Cesium nonachlorodibismuthate (Cs₃Bi₂Cl₉) possesses a bandgap of 3.28 eV. Bi₂GaNbO₇ is a semiconductor with a bandgap of 2.75 eV. Bismuth silicon oxide (Bi₁₂SiO₂₀) has a bandgap of 3.25 eV. Sr₃BiN's bandgap is about 0.89 eV.